Pt5Th has no band gap: it is a metal.

Thorium has no band gap: it is a metal.